Table 2. Band gap of some solids
Material	E_g (eV)
Zn₂BHO₄	5.33
K0.5Bi0.5TiO3	3.01